It takes 3.9 eV to lift an electron across the band gap of CuSeO3. What is the band gap of V4O7? It is about 0.15 eV. LaNb3O9 exhibits a band gap of approximately 3.22 eV. The conduction band of La2NiO4 lies approximately 4.0 eV above its valence band. The band gap of SbO2 is 3.26 eV. LaBiFe2O6 is characterized by a band gap of about 2.17 eV. The valence and conduction bands of CaGdAlO4 are separated by 4.5 eV. Take the band gap of Ag2BiO3 to be around 1.25 eV. The accepted value for the band gap of Gd2MoO6 is 3.28 eV. Consider K0.3MoO3, which has a band gap of 0.15 eV.